compound, source, elastic constant C33 [GPa]
"LiNbO3 (R3c, 296 K)", experimental, 234.3
Na0.968Ca0.032Al0.968Mg0.032Si2O6 (C2/c), experimental, 274
"FeF2 (P42/mnm, 298 K)", experimental, 173.2
Mo5SiB2 (I4/mcm), experimental, 415
"MoS2 (R3m, extrapolated to the bulk, at room temperature, by Raman spectroscopy of interlayer modes, on thin flakes of 2 to 13 layers)", experimental, 48.3
BaBrF (P4/nmm), experimental, 55.4
MoSe2 (P63/mmc), experimental, 54.9
"LiTaO3 (R3c, 296 K)", experimental, 276.1
"CH4N2O (P-421m, 293 K)", experimental, 54
NbSe2 (P63/mmc), experimental, 42
"Ti5Si3 (P63/mcm, hexagonal Ti5Si3, 298 K)", experimental, 268
Zr (P63/mmc), experimental, 166